The accepted value for the gap of As is 0.3 eV.

OsAs2 has a gap of 0.9 eV.

How wide is the gap in In3GaAs4? It's around 0.57 eV.

The gap in In0.91Ga0.09As amounts to 0.47 eV.

The valence and conduction bands of Mn3As2H26S8N10 are separated by about 2.46 eV.

The accepted value for the gap of SmZnAsO is around 1.9 eV.

ScAs is metallic, so its gap is 0 eV.

SiAs has a 1.45 eV gap.

InAs is characterized by a gap of about 0.36 eV.

The gap in KTiAsO5 amounts to 3.29 eV.